It takes around 1.25 eV to lift an electron across the band gap of InSe.

For Sn4Se3S, E_g = 0.94 eV.